With an energy gap of around 0.65 eV, KSnAs is a semiconductor. K₂Sn₂S₈ is a semiconductor with an energy gap of 2.16 eV. With an energy gap of approximately 3.7 eV, K₂Zn₃S₄ is a wide-gap material. K₂Cr₃As₃ is metallic, so its energy gap is 0 eV. K2Mg0.5Zn2.5Se4 is a wide-gap material. Its energy gap is 3.06 eV. It takes around 4.02 eV to lift an electron across the energy gap of KIO₃.